Reported measurements

compound & method & heat capacity [J/(mol K)] \\
\hline
CdS (P63mc, 298.15 K) & experiment & 47.3 \\
AlP (F-43m, 300 K) & experiment & 42.14 \\
CaSO4 (Cmcm, 298.15 K) & experiment & 99.72 \\
CrCl3 (C2/m, 298.15 K) & experiment & 91.8 \\